The band gap of In2Mo15Se19 is 0 eV, as it is metallic. The valence and conduction bands of Y2Mo4O15 are separated by 3.5 eV. LaMo6S8 is a metal, with no band gap. Mo8Ga41 has no band gap: it is a metal. What is the band gap of Tc3Mo? It has none, as it is a metal. SnMo6S6Se2 is a metallic conductor, and has no band gap.